The conduction band of Cd4SiSe6 lies 1.95 eV above its valence band.

Take the band gap of Cd4SiS6 to be 2.75 eV.

For lanthanum disilicide (LaSi2), the band gap is zero.

CeRu2Si2 is metallic, so its band gap is 0 eV.

Iron monosilicide (FeSi) and zinc silicate have band gaps of 0.06 and 5.4 eV, respectively.